Consider WSe2, which has a gap of approximately 1.2 eV.

WC has no gap: it is a metal.

The gap in WO2Cl2 amounts to 2.8 eV.

Another example is Bi2W2O9, with a gap of 3.0 eV.

Ba0.75Sr1.25ZnWO6 is characterized by a gap of around 3.58 eV.

For K3WO3F3, Eg = 4.3 eV.